| Compound | Band gap (eV) |
|---|---|
| tristrontium magnesium disilicate | 5.96 |
| strontium monosulfide (SrS) | 4.1 |
| SrSnP | 0 |
| SrCu₂Sb₂ | 0 |
| strontium hexaluminate | 7.6 |
| strontium magnesium tungstate | 3.6 |
| monostrontium ruthenate (SrRuO₃) | 0 |
| strontium pyrotantalate | 4.6 |
| Ba0.42Sr0.58Si2 | 1.17 |
| SrSn₄ | 0 |